The band gap is 5.96 eV for BN (hexagonal), 0 eV for TaN, 0 eV for Ni3CuN and 2.61 eV for C10H4N4S4.